| Material | Forbidden gap (eV) |
|---|---|
| SrMnGe₂O₆ | 3.39 |
| Ge₈Sb₂Te₁₁ | 0.58 |